Forbidden gap
- InF₃: 8.2 eV
- MgF₂: 12.2 eV
- Fe: 0 eV
- TlFeTe₂: 0.42 eV
- Ta₇Fe₃B₈: 0 eV
- BaFe₂Al₉: 0 eV